For GeSbBiTe₄, $E_g$ = 0.2 eV.

It takes 0.22 eV to lift an electron across the band gap of indium(II) telluride.